| Crystal | Gap (eV) |
|---|---|
| MnZn(GeN2)2 | 2.6 |
| Sr2MnGe2O7 | 3.5 |
| CeNi2Ge2 | 0 |
| Na2Ga2GeS6 | 3.29 |
| Ca2Ge7O16 | 5.5 |
| GeFe2O4 | 2.3 |
| ErAgGe | 0 |
| Sr2MnGe2OS6 | 3.2 |
| Li4GeS4 | 4.13 |
| Ba3Ir4Ge16 | 0 |